Some typical values of the forbidden gap are 7.0 eV for CaO and 3.6 eV for Fe₂B₂O₅.